Cr3Si is metallic, so its energy gap is 0 eV.

The conduction band of CrCl3 lies around 3.0 eV above its valence band.

GdCrO3 is characterized by an energy gap of 3.21 eV.

CrAsRh is a metal (E_g = 0 eV).